BaHf0.64Zr0.36S3 (Eg = 1.96 eV) is a semiconductor. BaHfN₂ has a wider band gap (2.17 eV) than Ag₂BaSiSe₄ (1.83 eV). How wide is the band gap in Ba₃SnSb₂Se₈? It's approximately 0.97 eV. BaAlBO₃F₂ (Eg = 7.52 eV) is an insulator. The band gap in Rb₂Ba(MoO₄)₂ amounts to 4.4 eV. Ba₅In₄Bi₅ has no band gap: it is a metal. BaSn₃ is a metallic conductor, and has no band gap. For BaCr₂As₂, the band gap is zero. Consider Ba₅Ta₄O₁₅, which has a band gap of 3.9 eV.